Cu2EuGeS4 is characterized by a band gap of 2.32 eV. For EuCu2SiS4, the band gap is about 2.36 eV. How wide is the band gap in EuAgSeF? It's around 2.11 eV. EuAu5 is metallic, so its band gap is 0 eV. EuPdIn has a band gap of 0 eV. It is a metal. EuSe is known to have a band gap of 1.8 eV.